Sr3Sc2Ag2Se2O5 is a semiconductor whose band gap is 2.4 eV. Another example is Nb2O5, with a band gap of 3.4 eV. PbBiO2Cl is a semiconductor whose band gap is approximately 2.55 eV. Gd2Ti2S2O5 is a semiconductor whose band gap is 1.88 eV. The band gap of V5O9 (0.2 eV) is narrower than that of CaTa2O6 (4.0 eV). CdMoTeO6 has a band gap of around 3.59 eV. NH4Zn2BO3Cl2 exhibits a band gap of approximately 6.53 eV. What is the band gap of NiAl2O4? It is about 3.34 eV. For KZn2BO3Cl2, the band gap is around 6.39 eV.